LuAu
Energy gap: 0 eV

lutetium bismuthide (LuBi)
Energy gap: 0 eV

Ir₂Lu
Energy gap: 0 eV

LuCu₂Si₂
Energy gap: 0 eV

LuCo₃B₂
Energy gap: 0 eV

lutetium nickel borocarbide
Energy gap: 0 eV

Cd(LuS₂)₂
Energy gap: 2.5 eV

LuAG
Energy gap: 7.0 eV

LiLu(MoO₄)₂
Energy gap: 3.58 eV

Cu₃LuS₃
Energy gap: 1.5 eV